Some typical values of the bandgap are 0.31 eV for lead(II) telluride, 4.1 eV for calcium telluride, 0.24 eV for Ge3Bi2Te6, 4.3 eV for lanthanum orthotellurate (La2TeO6), 0 eV for lanthanum tritelluride and 1.47 eV for Cu2ZnSiTe4.